Values from experiment

compound & method & band gap [eV] \\
\hline
Pb5Sb8S17 (C2/c, powder, diffuse reflectance absorption edge) & experiment & 1.53 \\
RbF (Fm-3m) & experiment & 10.3 \\
WTe2 (Pmn21, monolayer, 1T' monolayer, ARPES) & experiment & 0.06 \\
Pb2WO5 (C2/m, powder, UV/Vis reflectance absorption edge) & experiment & 3.9 \\
SnS0.31Se0.69 (Pnma, diffuse reflectance) & experiment & 1.0 \\
GaSe0.306Te0.694 (C2/m, nanostructure, monoclinic layered, photoluminescence, 300 K) & experiment & 1.74 \\
Sn0.97Ni0.03O2 (P42/mnm, diffuse reflectance absorption edge) & experiment & 3.76 \\
Zn0.888Cu0.112O (P63mc, film, optical transmittance) & experiment & 2.85 \\
Bi2MoO6 (Pca21, powder, UV-visible absorption edge) & experiment & 2.68 \\
Na0.35K0.65AsSe2 (Cc, diffuse reflectance) & experiment & 2.01 \\
HgTe (F-43m, a semimetal, at an unstated temperature) & experiment & 0 \\
Ti0.98Bi0.02O2 (I41/amd, diffuse reflectance edge) & experiment & 2.67 \\
P0.5As0.5 (Cmce, absorption edge from polarised infrared reflection) & experiment & 0.26 \\
NaSb3F10 (P63) & experiment & 5.0 \\
CsYZnSe3 (Cmcm, (010) face, optical) & experiment & 2.41 \\
Cu2V2O7 (C2/c, film, beta, monoclinic, UV-vis spectroscopy) & experiment & 2.12 \\
AgF (Fm-3m, 4.8 K) & experiment & 2.8 \\
B0.03Ga0.97As (F-43m, photoreflectance, 295 K) & experiment & 1.44 \\
BaNb2Bi2O9 (I4/mmm, powder, UV-visible absorption edge) & experiment & 3.3 \\
GaN (P63mc, wurtzite) & experiment & 3.5 \\
Hg3(SI)2 (Imma, powder, UV-vis diffuse reflectance, 298 K) & experiment & 2.25 \\
Eu(CdSb)2 (P-3m1, infrared transmission edge, 4 K) & experiment & 0.52 \\
(Al0.11Ga0.89)2O3 (C2/m, beta, monoclinic, optical transmission) & experiment & 4.88 \\
Al0.38Ga0.62As (F-43m, photoluminescence, 2 K) & experiment & 2.04 \\
RuS1.92 (Pa-3, optical absorption) & experiment & 1.29 \\
Sr3.00N0.97O0.050Bi1.060 (Pm-3m, diffuse reflectance) & experiment & 0.89 \\
Li3GaP2 (Cmce, powder, UV-Vis reflectance) & experiment & 2.18 \\
BiI (C2/m, ARPES on cleaved (001)) & experiment & 0.14 \\
PbTe0.45Se0.35S0.2 (Fm-3m, diffuse reflectance) & experiment & 0.34 \\
AgGaTe2 (I-42d) & experiment & 1.36 \\
SnO2 (P42/mnm, nanostructure, UV-Vis optical band gap) & experiment & 3.64 \\
Sr2TiO4 (I4/mmm, powder, K2MgF4-type layered perovskite, diffuse reflectance spectroscopy) & experiment & 3.46 \\